Some typical values of the band-gap energy are 4.0 eV for Zn3WN4, 1.6 eV for Sr(ZnN)2, 2.5 eV for RbTaN2, 1.55 eV for tritin tetranitride, 2.0 eV for Ni(CN)2 and 4.01 eV for C8H22N2O20.